| Material | Eg (eV) |
|---|---|
| bismuth telluride chloride (BiTeCl) | 0.7 |
| Bi₃Sr | 0 |
| Bi(BO₂)₃ | 4.55 |
| Bi2Te1.5S1.5 | 0.2 |
| BiCu | 0 |
| AgPbBiTe₃ | 0.28 |